Table 7. Forbidden gap of some solids
Material	$E_g$ (eV)
CsBe₂BO₃F₂	8.23
PuBe₁₃	0